Table 5. Energy gap of some solids
Material	E_g (eV)
CsTl0.9Cl3	2.5
CsMgCl3	8.5
CsHgYSe3	2.54
CsGeI3	1.6
Cs2Sn2IBr5	1.71
Cs2Tl2Cl6	2.5
Cs4PbBr6	3.9
Cs2AgF4	2.2
CsCu2Br3	3.89
Cs6Sn2Se4(PSe5)2	2.09